The band gap of LiNb0.94Ta0.06O3 is 3.87 eV. Nb0.78Ta0.22CuO3 ($E_g$ = 1.97 eV) is a semiconductor. Ta3Rh has a band gap of 0 eV. It is a metal. For YTaO4, $E_g$ = 5.1 eV.